Band gap
- GdCo9Si4: 0 eV
- gadolinium oxyorthosilicate (Gd2SiO5): 5.95 eV